Band gap
- Pb0.94Sn0.06Se0.94Te0.06: 0.16 eV
- Te₂Pd: 0 eV
- CuTeCl: 1.4 eV
- LaTe: 0 eV